CdTl2Se4's bandgap is around 0.84 eV.

Cu3Cd2In3S8 is a semiconductor whose bandgap is around 1.43 eV.

MnCdTe2 is a semiconductor. Its bandgap is 2.1 eV.

Cd is a metal (E_g = 0 eV).

Pb0.9Cd0.1I2 has a wider bandgap (2.4 eV) than Zn0.11Cd0.89Se (1.82 eV).